compound & method & static permittivity \\
\hline
Na1.2Ag0.8MoO4 (Fd-3m) & experiment & 8.1 \\
LaScO3 (Pnma, film, orthorhombic perovskite) & experiment & 26 \\
SiO2 (P3221, in the basal plane) & experiment & 4.424 \\
LiNbZnO4 (P4322, powder) & experiment & 14.6 \\
NaF (Fm-3m) & experiment & 5.1 \\
Ca2CoSi2O7 (P-421m, in the basal plane) & experiment & 12.44 \\
HfSiO4 (I41/amd, powder) & experiment & 9.71 \\
Ca0.8Sr0.2MnO3 (Pnma) & experiment & 35 \\
Al2O3 (R-3c, along c) & experiment & 11.54 \\
Ca3TaAl3(SiO7)2 (P321, along c, 295 K) & experiment & 15.3 \\
CaO (Fm-3m, 283 K) & experiment & 11.8 \\
Sc0.17Al0.83N (P63mc, film, wurtzite, along c, 300 K) & experiment & 16.8 \\
CeVO4 (I41/amd, polycrystal) & experiment & 12.3 \\
Sb2O3 (Fd-3m, film, 300 nm) & experiment & 11.5 \\
PbTiO3 (P4mm, along c) & experiment & 80 \\
KCl (Fm-3m) & experiment & 4.85 \\